compound & method & unit cell \\
\hline
HfP2H4O9 (P21/c) & experiment & 11.15 Å³ per atom \\